Some typical values of the band-gap energy are 2.79 eV for Zn4In2S7, 1.88 eV for BaHf0.331Zr0.669S3, 1.1 eV for ditin trisulfide (Sn2S3) and 2.81 eV for Zn3In2S6.